The band gap is 3.66 eV for Nd3WO6Cl3, 3.8 eV for NGO, 4.28 eV for Nd2SO2, 21.58 eV for neon (Ne), 0.1 eV for ErNi0.96Sb and 4.0 eV for La2NiO4.